Measured properties

- MgB2 (P6/mmm, polycrystal, 295 K): Superlattice period c (one Mg, one Al and two B planes) at room temperature of Mg0.5Al0.5B2, the naturally ordered MgB2/AlB2 superlattice in which single Mg and Al planes alternate along c (n = 1); the single cell of pure MgB2 has c = 3.5280 A in the same work: value (measured) 6.711 A
- ZnS (F-43m, film): Se-Zn nearest-neighbour bond length (±0.01 Å) with 27% of the S in ZnS replaced by Se, against 2.45 Å in pure ZnSe: value (measured) 2.43 A
- InTe (I4/mcm, powder, 80 K): Mean distance from Se to its second shell, the four eight-coordinated In+ atoms, in InTe0.7Se0.3 (30% of Te replaced by Se) at 80 K; uncertainty 0.053 A: value (measured) 3.528 A
- Ba(FeAs)2 (I4/mmm, (001) face, 17 K): Surface relaxation: spacing between the top half layer of Ba and the As layer below it on the cleaved (001) surface with 2×1 Ba order, contracted from the bulk 1.89 A (error 0.04 A): value (measured) 1.82 A
- TaC (Fm-3m, (001) face): Rumpling of the first layer of TaC(001): height of the C atoms above the Ta atoms along the surface normal (positive means C lies further out): value (measured) 0.2 A
- TiPd (Pm-3m, (Pmma setting): Lattice constant a of the orthorhombic B19 (Pmma) martensite into which CsCl-type TiPd transforms on cooling (Pmma setting, with b the short axis): value (measured) 4.55 A
- NiSi (Pmmn, polycrystal, 295 K): Lattice constant c (the longest axis) of Pmmn NiSi under 44 GPa of quasi-hydrostatic pressure at room temperature, down from 4.701 A at zero pressure: value (measured) 4.531 A
- TiAl (P4/mmm, polycrystal): Lattice constant c of the γ-TiAl phase at room temperature with 5 at.% Nb in place of Ti in a Ti-44Al-0.2B alloy, almost unchanged from 4.0603 Å without Nb: value (measured) 4.0611 A
- LaNbO4 (C2/c, powder, 293 K): Longer tetrahedral (Nb,Sb)-O1 bond length, averaged over Nb and Sb on their shared site, in monoclinic LaNbO4 with 25% of Nb replaced by Sb, at 20 °C: value (measured) 1.8877 A
- InTe (I4/mcm, powder, 80 K): Bond length from Se to its two nearest (tetrahedral-site) In atoms in InTe0.9Se0.1, with 10% of Te replaced by Se, at 80 K; the In-Te bond in pure InTe is 2.821 A: value (measured) 2.608 A
- P3N5 (Imm2, powder): Lattice constant c of gamma-P3N5 (Imm2; the polar axis) compressed by 9.1 GPa of quasi-hydrostatic pressure (not biaxial strain) at room temperature, down from 4.39920 A at ambient pressure: value (measured) 4.274 A
- ZnTe (F-43m, powder): Centre-to-corner distance of the Zn4 tetrahedron around Se in ZnTe with 20% of the Te replaced by Se, taken as sqrt(6)/4 times the measured Zn-Zn distance across Se; shorter than the 2.643 A Zn-Te bond of pure ZnTe and longer than the 2.454 A bond of pure ZnSe: value (measured) 2.489 A
- Cr (Im-3m): Lattice constant of antiferromagnetic Cr below 8 K under a hydrostatic pressure of 6.7 GPa (1.2% smaller than the 2.8822 A at ambient pressure): value (measured) 2.8485 A
- P (R-3m, 295 K): Hexagonal stacking-axis lattice constant c of A7 phosphorus under 5.37 GPa of pressure at room temperature, measured on decompression (smaller than the 9.010 A at 3.0 GPa): value (measured) 8.81 A
- In3S4 (Fd-3m, film): Mean V-S bond length around V substituting for In (assigned to the 6-fold site) in cubic spinel α-In2S3 (In-deficient In3S4) with 5.3 at.% V of all atoms; the host's 6-fold In-S bond is about 2.64 Å: value (measured) 2.484 A
- GaN (P63mc, film): Length of the basal (off-axis) Sc-N bonds in wurtzite ScxGa1-xN at x = 0.012, longer than the 1.947 A of the same Ga-N bonds in pure GaN: value (measured) 2.046 A